Values from experiment

Researchers measured CH3NH3SnI3 (Pm-3m, film) and found that its electron affinity is 4.1 eV.